YNbO4
Band gap: 4.4 eV

K7NbAs4
Band gap: 1.8 eV